Forbidden gap
- gadolinium manganite (GdMnO3): 1.2 eV
- Sr5Ta4O15: 4.75 eV
- bismuth iridate (Bi2Ir2O7): 0 eV
- Ba2CdTeO6: 3.3 eV